Experimental results

formula	unit cell (experimental)
Nb(FeGe)6 (P6/mmm, powder)	a = 5.01 Å, c = 8.013 Å
LaAlO3 (R-3c, rhombohedral perovskite, hexagonal setting, 300 K)	a = 5.366 Å, c = 13.109 Å
Ba3V1.06Cr0.94O8 (R-3m, 200 K)	a = 5.748 Å, c = 21.321 Å
Zn3P2H10C4N10O8 (C2/c, 296 K)	9.92 Å³ per atom
BaRuO3 (R-3m)	a = 5.755 Å, c = 21.621 Å, 13.78 Å³ per atom
CsPtF6 (R-3, powder)	c = 8.05 Å
Cu2ZnGe0.5Si0.5Se4 (Pmn21, 295 K)	a = 7.852 Å, b = 6.745 Å, c = 6.461 Å
C11H8IN3O (P-1, 173 K)	11.25 Å³ per atom